Bandgap
- FeZnMo3O8: 1.2 eV
- FeSi2: 0.85 eV
- Fe3Si5Y2: 0 eV
- K2Fe4O7: 1.44 eV
- FeAgO2: 1.82 eV
- Bi6Fe2Ti3O18: 2.5 eV
- FeAs: 0 eV
- NaFe(WO4)2: 2.3 eV
- NaSn0.5Fe0.5S2: 1.5 eV
- TlFeSe2: 0.68 eV